Table 4. Band gap of some solids
Material	Eg (eV)
Tl2Mo6Se6	0
KPbBiSe3	0.58
Rb4Pb(PSe4)2	2.22
hafnium triselenide (HfSe3)	1.02
LaSeF (P4/nmm)	2.2
Cu2ZnSn0.8Si0.2Se4	1.3
TaSSe	0
mercury indium selenide	1.45
LaFS0.11Se0.89	2.23
RbPbPSe4	2.07